formula & method & value [per unit x] \\
\hline
KTaO3 (Pm-3m): Relative change of the cubic lattice constant per unit Li fraction, (1/a) da/dx, in K1-xLixTaO3 at room temperature for x from 0 to 0.07 (negative means the lattice contracts with Li) & experiment & -0.0048 \\